The band gap is 0.49 eV for hafnium nickel tin, 1.66 eV for HfS1.2Se0.8, 6.1 eV for strontium hafnium oxide (SrHfO3), 0 eV for HfOsP, 0.88 eV for HfS1.81Te0.19, 1.35 eV for Hf2Se3S, 0.22 eV for Hf3Fe(CuS4)2, 1.35 eV for HfS0.51Se1.49, 0 eV for HfGe and 3.4 eV for NdHfO2N.